Reported measurements

formula, source, value [cal/mol]
"Ag (Fm-3m): Activation energy Q for tracer diffusion of dilute Ru in single-crystal Ag, from D = D0 exp(-Q/RT) with D0 = 180 cm2/s over 793-945 degC (uncertainty 1000 cal/mol; a positive barrier that includes vacancy formation and migration, not a heat of solution)", experimental, 65800